Take the band gap of MgSiN₂ to be around 5.6 eV. The band gap of Si is about 1.12 eV. Mn₃Si is a metal ($E_g$ = 0 eV). How wide is the band gap in Cd₄SiSe₆? It's around 1.95 eV. SiMo₃ is metallic, so its band gap is 0 eV. The accepted value for the band gap of Bi₁₂SiO₂₀ is 3.25 eV. SiH0.8O0.1Cl0.1 is a semiconductor whose band gap is approximately 2.53 eV. Ce₂Ni₃Si₅ has a band gap of 0 eV. It is a metal. The band gap in FeSi₂ amounts to about 0.85 eV. $E_g$(SrSi₂O₂N₂) = 5.88 eV.